| Compound | Eg (eV) |
|---|---|
| LaErS3 | 1.6 |
| LaS0.513Se0.487F | 2.35 |
| CaLa4Ti4O15 | 3.79 |
| LaAl3Pd2 | 0 |
| La3Ir3O11 | 0.06 |
| ZnLa2Se4 | 1.86 |